Ni2Mo3O8 is a semiconductor whose bandgap is approximately 1.7 eV.

LaNiO3 has no bandgap: it is a metal.

Dinickel silicide has no bandgap: it is a metal.

What is the bandgap of NiC2(SN)2? It is approximately 2.5 eV.

ZrNi2Sn is a metal, with no bandgap.

UNi2 is a metallic conductor, and has no bandgap.

Hafnium nickel tin possesses a bandgap of 0.49 eV.

Scandium nickel borocarbide (ScNi2B2C) has a bandgap of 0 eV. It is a metal.

For CeNi2Sn2, the bandgap is zero.

For TlNi2S2, the bandgap is zero.